{"formula": "Cu (Fm-3m): Shear deformation potential dL1/de_yz of copper's empty L1 level (final state of the 4.15 eV transition from the Fermi level) at k parallel to [111], for a volume-conserving trigonal strain along [111] with e_xy = e_yz = e_zx and no diagonal components. Negative means the level falls under tension along [111]; uncertainty 12 eV. An interband level shift in a metal, not a band gap", "source": "experimental", "value [eV per unit shear strain]": -72}